Band gap
- americium: 0 eV
- argon (Ar): 14.2 eV
- LiEuAsS3: 2.0 eV
- uranium diarsenide: 0 eV
- As0.7P0.3: 0.28 eV
- AsPd5: 0 eV
- cadmium tin diarsenide: 0.26 eV
- NaAsSe2: 1.87 eV
- Ba2As2Se5: 1.45 eV
- Ga2.25As0.75Se2.25: 1.7 eV